The band gap of LaNi₂AsN is 0 eV, as it is metallic.

The accepted value for the band gap of KLaTiO₄ is about 4.09 eV.

CsLaGeS₄ (E_g = 3.6 eV) is a wide-gap material.

What is the band gap of LaAlGe? It has none, as it is a metal.

La₂NiGe₃ is metallic, so its band gap is 0 eV.

La₃WO₆Cl₃ has a band gap of about 3.84 eV.

For LaGe, the band gap is zero.

LaSi₁₀ is a metal, with no band gap.

LaSi has no band gap: it is a metal.

Ir₂La is a metallic conductor, and has no band gap.